CsZnYSe₃ is characterized by a gap of 2.41 eV. Going from Cs₂Sn₂IBr₅ to CsSnBr2.01Cl0.99, the gap rises from 1.71 eV to 2.1 eV. CsAu is a semiconductor with a gap of around 2.5 eV. The gap of CsPbBrCl₂ (2.88 eV) is narrower than that of CsAl0.33W1.67O6 (3.5 eV).